Measured properties

Measurements on EuMg2Bi2 (P-3m1, in the basal plane, from a Curie–Weiss fit, on a single crystal) yield an effective paramagnetic moment of 7.77 μB.

By experiment, one obtains for ErRuSi (Pnma, from a Curie–Weiss fit, on a polycrystal) an effective paramagnetic moment of 9.48 μB.

By experiment, one obtains for GdCdPd (P-62m, by magnetic susceptibility) an effective paramagnetic moment of 8.2 μB.

Measurements on Gd2Sn2O7 (Fd-3m) yield an effective paramagnetic moment of 8.06 μB.

Measurements on DyNiSb (F-43m, fitted above 100 K, from the magnetic susceptibility, on a single crystal) yield an effective paramagnetic moment of 10.4 μB.

Measurements on ErAl3 (R-3m, along c, fitted above 100 K, from a Curie–Weiss fit, on a single crystal) yield an effective paramagnetic moment of 9.94 μB.

Measurements on Ce6Ni6P17 (I-43m, fitted above 200 K, from a Curie–Weiss fit, on a powder) yield an effective paramagnetic moment of 2.52 μB.

Measurements on EuGa4 (I4/mmm, along c, by magnetic susceptibility, on a single crystal) yield an effective paramagnetic moment of 7.93 μB.

By experiment, one obtains for Eu3Ge5 (Cmcm, fitted above the Néel point, from the magnetic susceptibility) an effective paramagnetic moment of 8.11 μB.

Measurements on Pr2Co3Ge5 (Ibam, fitted above 50 K, from the magnetic susceptibility, on a polycrystal) yield an effective paramagnetic moment of 3.76 μB.

Measurements on GdBi (Fm-3m, up to 300 K, from a Curie–Weiss fit, on a single crystal) yield an effective paramagnetic moment of 8.1 μB.

By experiment, one obtains for CeCoIn5 (P4/mmm, a mean over directions, fitted above 200 K, from the magnetic susceptibility, on a single crystal) an effective paramagnetic moment of 2.59 μB.

By experiment, one obtains for EuCd2As2 (P-3m1, fitted from 50 to 250 K, from the magnetic susceptibility, on a single crystal) an effective paramagnetic moment of 7.82 μB.

Measurements on NdTe3 (Cmcm, a mean over directions, from a Curie–Weiss fit, on a single crystal) yield an effective paramagnetic moment of 3.56 μB.

By experiment, one obtains for EuTiO3 (I4/mcm, fitted above 20 K, from a Curie–Weiss fit, on a single crystal) an effective paramagnetic moment of 7.8 μB.

By experiment, one obtains for DyCoSi2 (Cmcm, fitted above 50 K, by magnetic susceptibility, on a polycrystal) an effective paramagnetic moment of 10.6 μB.

Measurements on PrRh2Si2 (I4/mmm, along c, fitted from 100 to 300 K, from the magnetic susceptibility, on a single crystal) yield an effective paramagnetic moment of 3.63 μB.

Measurements on CeFeGe3 (I4mm, on a polycrystal) yield an effective paramagnetic moment of 2.55 μB.

Measurements on Pr2Rh3Ge5 (Ibam, fitted above 7 K, from a modified Curie–Weiss fit, on a polycrystal) yield an effective paramagnetic moment of 3.51 μB.

Measurements on Nd2Sn2O7 (Fd-3m, fitted from 150 to 300 K, from a Curie–Weiss fit to susceptibility, on a pulverised single crystal) yield an effective paramagnetic moment of 3.4 μB.

Measurements on CeMg12 (I4/mmm, along c, fitted from 100 to 300 K, from a Curie–Weiss fit, on a single crystal) yield an effective paramagnetic moment of 2.68 μB.

Measurements on USeO (P4/nmm, against 2.87 μB from a fit below 300 K, fitted above 300 K, from the magnetic susceptibility) yield an effective paramagnetic moment of 3.3 μB.

Measurements on Co2Si2Yb (I4/mmm, at high temperatures, by a Curie–Weiss fit to susceptibility, on a single crystal) yield an effective paramagnetic moment of 4.7 μB.

Measurements on CeRhAl4Si2 (P4/mmm, along a, with the field along a, from the magnetic susceptibility, on a single crystal) yield an effective paramagnetic moment of 2.65 μB.